Laboratory data

formula & method & Young's modulus [GPa] \\
\hline
Gd (P63/mmc) & experiment & 55 \\